| Material | Energy gap (eV) |
|---|---|
| Al6Re | 0 |
| Al2Ag2Bi2S3Cl8 | 2.2 |
| aluminum hydride | 3.72 |
| Mg3Al2Si3O12 | 8.7 |
| aluminum arsenide | 2.16 |
| UAl3Ni2 | 0 |